Laboratory data

- C3OF2 (P21/c, 100 K): unit cell (experimental) 12.3 Å³ per atom
- OsF6 (Pnma): unit cell (experimental) a = 9.39 Å, b = 8.54 Å, c = 4.94 Å, 14.2 Å³ per atom
- NiSb (P63/mmc): unit cell (experimental) a = 3.94 Å, c = 5.14 Å, 17.2 Å³ per atom
- BaCeO3 (Pnma): unit cell (experimental) a = 6.24 Å, b = 8.78 Å, c = 6.21 Å, 17.0 Å³ per atom
- Ag3AsS4 (Pmn21): unit cell (experimental) a = 7.8 Å, b = 6.97 Å, c = 6.57 Å, 22.3 Å³ per atom
- Na2Cu3Si4O12 (Pnma): unit cell (experimental) a = 7.52 Å, b = 10.2 Å, c = 13.57 Å, 12.4 Å³ per atom
- MnPSSe2 (R-3): unit cell (experimental) a = 6.3 Å, c = 19.94 Å
- YH9C5N2O8 (C2, 293 K): unit cell (experimental) 10.0 Å³ per atom
- Mg0.175Fe0.896Al1.929O4 (Fd-3m, 296 K): unit cell (experimental) a = 8.15 Å
- BaHg0.92In1.08 (Imma): unit cell (experimental) a = 5.14 Å, b = 8.37 Å, c = 8.71 Å
- ZnGeN2 (Pna21, powder, ordered orthorhombic, wurtzite-derived): unit cell (experimental) a = 6.45 Å, b = 5.46 Å, c = 5.19 Å
- NaMnO2 (C2/m, powder): unit cell (experimental) a = 5.67 Å, b = 2.86 Å, c = 5.81 Å
- BaZn2Sb2 (Pnma): unit cell (experimental) a = 10.54 Å, b = 4.5 Å, c = 11.64 Å
- Li2ZnSnSe4 (Pc, 296 K): unit cell (experimental) 24.4 Å³ per atom
- C12H15Ir (P21/c, 173 K): unit cell (experimental) 8.9 Å³ per atom
- GaH6CN (Pna21, 150 K): unit cell (experimental) a = 24.7 Å, b = 5.32 Å, c = 8.71 Å, 10.6 Å³ per atom